Measured properties

Researchers measured C14H8N2OS (P-1, 298 K) and found that its unit cell is 11.31 Å³ per atom.
When HfPdGa (P-62c) is measured, the unit cell is a = 7.157 Å.
When CoH12C4N5Cl3 (P21/c, 295 K) is measured, the unit cell is 11.31 Å³ per atom.
Researchers measured Nd0.4Sm0.4Eu0.4Gd0.4Lu0.4Zr2O7 (Fd-3m, pyrochlore) and found that its unit cell is a = 10.545 Å.
When KH2N (P21/m) is measured, the unit cell is a = 4.586 Å, b = 3.904 Å, c = 6.223 Å.
Researchers measured ZrIn2 (I41/amd) and found that its unit cell is a = 4.385 Å, c = 27.23 Å.
When TiMnSn4 (P6222) is measured, the unit cell is a = 5.554 Å, c = 14.033 Å.
Researchers measured CdGa2Se4 (I-4) and found that its unit cell is a = 5.743 Å, c = 10.756 Å.
When U2Pt2In (P4/mbm, ceramic, tetragonal U3Si2-type) is measured, the unit cell is a = 7.654 Å, c = 3.725 Å.
Researchers measured In3S4 (Fd-3m) and found that its unit cell is a = 10.724 Å, 22.02 Å³ per atom.
When YMn0.9Fe0.1O3 (P63cm, doped, hexagonal) is measured, the unit cell is a = 6.149 Å, c = 11.377 Å.
Researchers measured La2MgNi2 (P4/mbm) and found that its unit cell is c = 3.944 Å.
When Y3Ni (Pnma, powder, cementite Fe3C-type orthorhombic, Pnma setting) is measured, the unit cell is a = 6.908 Å, b = 9.642 Å, c = 6.355 Å.
Researchers measured EuSb2O4Cl (P4/ncc) and found that its unit cell is c = 17.64 Å.
When Y1.2La0.8Ni7 (P63/mmc) is measured, the unit cell is a = 5.006 Å, c = 24.317 Å.
When Li2Pd (P6/mmm) is measured, the unit cell is a = 4.231 Å, c = 2.733 Å.
Researchers measured KZnP2H5O9 (P-1, 298 K) and found that its unit cell is 11.41 Å³ per atom.
When PH8CN3O3 (P21, 293 K) is measured, the unit cell is 9.54 Å³ per atom.
Researchers measured Yb7Au3 (P63mc) and found that its unit cell is a = 10.372 Å, c = 6.514 Å, 30.34 Å³ per atom.
When SrRu2O6 (P-31m, powder, 295 K) is measured, the unit cell is a = 5.206 Å, c = 5.235 Å.
Researchers measured K2Na3P3O10 (C2/c, 296 K) and found that its unit cell is 14.35 Å³ per atom.
When SrGeO3 (C2/c, 293 K) is measured, the unit cell is 15.91 Å³ per atom.
When Sr2CuTe0.9W0.1O6 (I4/m) is measured, the unit cell is a = 5.432 Å, c = 8.459 Å.
When Ba2CrTaO6 (P63/mmc, 8-layer polytype, powder, 295 K) is measured, the unit cell is a = 5.743 Å, c = 18.793 Å.